Values from experiment

## Nd2NaRuO6 (P21/c, powder, double perovskite, for Nd)
Lab-measured results
ordered moment: 2.3 μB